For Tl₄GeS₄, E_g = 2.1 eV.

What is the bandgap of SrPd₂Ge₂? It has none, as it is a metal.

The accepted value for the bandgap of Bi₁₂GeO₂₀ is 3.25 eV.

Li₂HgGeSe₄ is characterized by a bandgap of around 2.27 eV.